ScS is a metallic conductor, and has no band gap. The accepted value for the band gap of Cu2CdGeS1.6Se2.4 is around 1.61 eV. Na2Ga2SnS6 is a semiconductor whose band gap is 2.29 eV. Consider CdIn2Se2S2, which has a band gap of approximately 1.95 eV.